Some typical values of the band gap are 0 eV for CeIr2B2 and 0 eV for CeAl2.